Experimental results

formula	value (measured) [K/kbar]
Cu3Au (Pm-3m): Pressure slope dTc/dP of the chemical order-disorder temperature of Cu3Au (ordered L1_2 to disordered fcc) from 7 to 21 kbar; positive means that pressure raises the ordering temperature	2.1
Ba(FeAs)2 (I4/mmm): Slope with hydrostatic pressure of the antiferromagnetic spin-density-wave ordering temperature of BaFe2As2 (coupled to the tetragonal-to-orthorhombic transition, 131 K at ambient pressure), measured up to 30.7 kbar; negative means that pressure lowers it	-0.84
Cr2FeS4 (Fd-3m): Slope of the ferrimagnetic Curie temperature of FeCr2S4 with hydrostatic pressure (not biaxial strain), dTC/dp, approximate; positive means TC rises under compression	0.9
Tb (P63/mmc): Slope of the helical antiferromagnet to ferromagnet transition temperature of Tb with uniaxial tensile stress along [0001], at low tension (positive: tension raises it)	7.5
YB6 (Pm-3m): Slope dTc/dp of the superconducting transition temperature with hydrostatic pressure, linear fit from 0 to 9.2 kbar (negative means Tc falls under compression; Tc is 6.59 K at ambient pressure)	-0.0547